{"formula": "BaTiO3 (Amm2): Ca fraction x in Ba1-xCaxTiO3 at which the orthorhombic-to-rhombohedral transition temperature falls to 0 K, from a fit to measured transition temperatures; with more Ca (up to x = 0.233) the orthorhombic (Amm2) phase persists to the lowest temperatures", "source": "measured", "value [fraction of Ba sites]": 0.18}